AgTe (E_g = 0.73 eV) is a semiconductor.

With a band gap of around 1.23 eV, CuGaTe₂ is a semiconductor.

Be₂₂Tc is a metal, with no band gap.

Tc is metallic, so its band gap is 0 eV.

Tc₃W₂ has a band gap of 0 eV. It is a metal.

Another example is TbV₂BiO₈, with a band gap of 2.62 eV.

KTbSe₄ is a semiconductor. Its band gap is around 1.65 eV.

TbTaO₄ exhibits a band gap of 4.0 eV.

The conduction band of Tb₂O₃ lies 3.8 eV above its valence band.

RbTb₂CuSe₄ is a semiconductor with a band gap of approximately 1.62 eV.